Bi2Pb is metallic, so its band gap is 0 eV. The band gap in Pb2.2Sn0.8O4 amounts to about 2.5 eV. V3Pb has a band gap of 0 eV. It is a metal. Pb0.85Sn0.15Te has a 0.11 eV band gap. Ta3PbS6 has no band gap: it is a metal. Pb5(VO4)3Cl has a band gap of approximately 2.99 eV.